The band gap in Pb0.97Ge0.03Se amounts to about 0.25 eV. AgPbBiTe₃ is characterized by a band gap of 0.28 eV. Pb₂V₃Se₅O₁₈ is known to have a band gap of 3.14 eV. PbS has a 0.41 eV band gap. How wide is the band gap in CuPbAsS₃? It's around 1.33 eV. AuPb₃ has no band gap: it is a metal. BiPO₄ (P21/c) is a wide-gap material. Its band gap is 3.85 eV. The band gap of Tl₃PS₄ is 2.2 eV. Another example is MnPS₃, with a band gap of approximately 3.0 eV. It takes 2.0 eV to lift an electron across the band gap of BP.